According to lab measurements, GaN (P63mc) has an exciton binding of 0.025 eV. According to lab measurements, ScCuO2 (R-3m, the top of a reported range from 0.3 eV) has an exciton binding of 0.38 eV.